Experimental results

[experimental] K2OsNCl5 (Pnma): unit cell = a = 13.267 Å, b = 9.842 Å, c = 6.844 Å, 24.82 Å³ per atom
[experimental] Ho4CdNi (F-43m, powder): unit cell = a = 13.396 Å
[experimental] Eu2Ge2Se5 (P21/c): unit cell = 26.07 Å³ per atom
[experimental] HfSiO4 (I41/amd): unit cell = a = 6.572 Å, c = 5.963 Å, 10.73 Å³ per atom
[experimental] SrMg2N2 (P-3m1): unit cell = a = 3.622 Å, c = 6.359 Å
[experimental] Sb2O3 (Fd-3m): unit cell = a = 11.152 Å, 17.34 Å³ per atom
[experimental] TcO2 (P21/c, powder, 298 K): unit cell = a = 5.692 Å, b = 4.762 Å, c = 5.523 Å
[experimental] C7H6CuN5 (P21, 298 K): unit cell = 10.65 Å³ per atom
[experimental] Cu3Ge (Pmmn, film): unit cell = b = 5.301 Å
[experimental] C9H10N2O3 (P-1, 100 K): unit cell = 9.21 Å³ per atom
[experimental] Cs2AsH5O6 (P21/c, 100 K): unit cell = 14.18 Å³ per atom
[experimental] ZnSnP2 (F-43m): unit cell = a = 5.651 Å
[experimental] BeH12C3N2F4 (P21/c, 120 K): unit cell = 7.85 Å³ per atom
[experimental] Cs2ThMo3O12 (Pnnm, 293 K): unit cell = a = 5.257 Å, b = 9.734 Å, c = 26.847 Å, 19.08 Å³ per atom
[experimental] Rb7NbAs4 (Pmn21): unit cell = a = 10.592 Å, b = 9.528 Å, c = 8.604 Å, 36.18 Å³ per atom
[experimental] SrMo0.97Co0.03O4 (I41/a): unit cell = a = 5.378 Å, c = 12.029 Å
[experimental] Al0.8Ga0.2PO4 (C2221): unit cell = a = 7.053 Å, b = 7.056 Å, c = 6.955 Å
[experimental] Cu0.23Ag0.77 (Fm-3m, 299 K): unit cell = a = 3.998 Å
[experimental] Mo0.86Pt0.14 (Im-3m): unit cell = a = 3.143 Å
[experimental] LaCo2 (Fd-3m): unit cell = a = 7.449 Å
[experimental] TiS3 (P21/m, 293 K): unit cell = 18.12 Å³ per atom
[experimental] C14H10N4O4 (P-1, 298 K): unit cell = a = 3.684 Å, b = 7.582 Å, c = 12.451 Å
[experimental] Ag3AsS3 (R3c, 300 K): unit cell = a = 10.825 Å, c = 8.704 Å, 21.03 Å³ per atom
[experimental] Ca6Co3Si6O5 (P-4): unit cell = a = 23.46 Å, c = 5.015 Å, 23.00 Å³ per atom
[experimental] V4Cr2O13 (P21/c, 298 K): unit cell = 14.33 Å³ per atom
[experimental] Zn0.27Fe2.73O4 (Fd-3m): unit cell = a = 8.411 Å
[experimental] Cu0.96InTe2 (I-42d): unit cell = a = 6.212 Å, c = 12.359 Å
[experimental] NiO (Fm-3m, film): unit cell = a = 4.172 Å
[experimental] H9PbC6S2ClO10 (P21/c, 295 K): unit cell = 11.32 Å³ per atom
[experimental] Tc (P63/mmc): unit cell = a = 2.74 Å, c = 4.398 Å, 14.30 Å³ per atom
[experimental] CaSc2O4 (Pnma): unit cell = a = 9.453 Å, b = 3.141 Å, c = 11.123 Å, 11.80 Å³ per atom
[experimental] GeH7C2I3N2 (P21, 293 K): unit cell = 17.80 Å³ per atom